For Sr2FeGe2S6O, the band gap is 2.24 eV.

SrCdSnSe4 ($E_g$ = 1.54 eV) is a semiconductor.

Sr0.93La0.07TiO3 is a wide-gap material with a band gap of about 3.15 eV.

Another example is Sr4Ta2O9, with a band gap of about 4.81 eV.

Strontium monosulfide is a wide-gap material whose band gap is 4.1 eV.

What is the band gap of SrLa2Ti3O10? It is around 3.14 eV.